Bandgap
- LaBrC: 0 eV
- CsBr: 7.3 eV
- Cs₂TeBr₆: 2.2 eV
- Zn₂NBr: 3.28 eV
- BiI0.3Br0.7: 0.2 eV
- LaBr₃: 5.3 eV
- Cs₂AgBr₂I: 3.53 eV
- InBr: 2.13 eV
- CuAlBr₂Cl₂: 4.39 eV
- NiBr₂: 3.5 eV